## Mo (Im-3m, film): Specific resistance (area times resistance) of one W(001)/Mo(001) interface, from a transport-model fit to the measured in-plane resistivity of epitaxial superlattices with bilayer periods from 50 to 1.7 nm
Lab-measured results
value: 2.6 1e-16 Ohm m2